Laboratory data

composition & method & unit cell \\
\hline
TbP3C3NClO13 (Cc, 298 K) & experiment & 17.24 Å³ per atom \\
KMnF3 (Pm-3m, powder, 235 K) & experiment & a = 4.185 Å \\
Ni(SbO3)2 (P42/mnm, powder, 50 K) & experiment & a = 4.63 Å, c = 9.198 Å \\
Tl2Sn(AsSe3)2 (P-3, 293 K) & experiment & a = 6.996 Å \\
EuCo2As2 (I4/mmm, powder, tetragonal ThCr2Si2-type, 300 K) & experiment & c = 11.063 Å \\
Sn (I41/amd, powder, beta-Sn, tetragonal) & experiment & a = 5.83 Å, c = 3.182 Å \\
Mg2SiO4 (Pnma) & experiment & a = 10.19 Å, b = 5.978 Å, c = 4.753 Å, 10.34 Å³ per atom \\
C5H9ON5I5Br (P-1, 293 K) & experiment & 17.28 Å³ per atom \\
Cs2TlMoF6 (Fm-3m) & experiment & a = 9.393 Å, 20.72 Å³ per atom \\
Sr2GaTaO6 (I4/m, powder, 295 K) & experiment & a = 5.575 Å, c = 7.895 Å \\
CuAsPtS2 (Cmc21) & experiment & a = 3.756 Å, b = 15.876 Å, c = 5.852 Å, 17.45 Å³ per atom \\
YB12 (Fm-3m, powder) & experiment & a = 7.505 Å \\
FeCuPt2 (P4/mmm) & experiment & a = 3.891 Å, c = 3.577 Å \\
C14H15NO2 (P-1, 293 K) & experiment & 8.68 Å³ per atom \\
FeH6C6S2BrNO3 (P21/c, 150 K) & experiment & 14.25 Å³ per atom \\
CuC6O4N8H6 (P21/c, 293 K) & experiment & 10.44 Å³ per atom \\
SmAgSb2 (P4/nmm, polycrystal) & experiment & a = 4.312 Å, c = 10.55 Å \\
YbAgSb (Pnma) & experiment & a = 7.669 Å, b = 4.591 Å, c = 8.376 Å, 24.57 Å³ per atom \\
TiGeSb (P4/nmm, 295 K) & experiment & a = 3.702 Å, c = 8.214 Å, 18.76 Å³ per atom \\
CaLi2Si (Pmmn) & experiment & c = 6.343 Å \\
BaDy2O4 (Pnma, powder, orthorhombic Pnam, Pnam setting, 0.07 K) & experiment & a = 10.407 Å, b = 12.113 Å, c = 3.47 Å \\
K2IrCl6 (Fm-3m, powder, 300 K) & experiment & a = 9.771 Å \\
C26H16S2 (P2/c, 173 K) & experiment & a = 18.924 Å, b = 6.293 Å, c = 7.916 Å \\
GaAgP2Se6 (Pbca) & experiment & a = 7.473 Å, b = 12.169 Å, c = 22.484 Å, 25.56 Å³ per atom \\
SnTe (Fm-3m, powder) & experiment & a = 6.32 Å \\
UH6C2Se2NO8 (P21/c, 193 K) & experiment & 11.87 Å³ per atom \\
Fe1.86Ni0.87Pd0.27P (I-4, 295 K) & experiment & a = 9.12 Å, c = 4.489 Å \\
C16H6F7NO2 (P-1, 100 K) & experiment & 10.36 Å³ per atom \\
Ti3Al0.64Sn0.36C2 (P63/mmc) & experiment & a = 3.096 Å, c = 18.61 Å \\
H5As3O10 (P-1) & experiment & a = 7.27 Å, b = 5.7 Å, c = 4.67 Å \\
Ni2SiO4 (Pnma, olivine, Pbnm setting, 300 K) & experiment & a = 4.73 Å, b = 10.126 Å, c = 5.915 Å \\
Cs6W11O36 (R-3c) & experiment & a = 7.261 Å, c = 110.58 Å, 15.88 Å³ per atom \\